Bandgap
- BaHf0.45Zr0.55S3: 1.88 eV
- HgIBr: 2.7 eV
- CaHg5: 0 eV
- HgCr2Se4: 0.84 eV
- Tl2SnHgSe4: 1.26 eV
- Rb2Hg6S7: 1.55 eV
- KHgAs: 0.14 eV
- Tl2HgGeSe4: 1.28 eV
- CaHg3: 0 eV
- HgIn2Se4: 1.45 eV